E_g(KLaGeS4) = 3.4 eV. The band gap in K2ZnTe2 amounts to 3.0 eV. With a band gap of 2.95 eV, KThCuS3 is a semiconductor. Consider KTaO3 (perovskite), which has a band gap of around 3.57 eV. The band gap in Na0.2K0.8AsSe2 amounts to 2.07 eV. Potassium graphite (KC8) is metallic, so its band gap is 0 eV.